Lithium ruthenate (Li2RuO3) is characterized by a band gap of 0.11 eV. With a band gap of 8.7 eV, lanthanum(III) phosphate (LaPO4) is an insulator.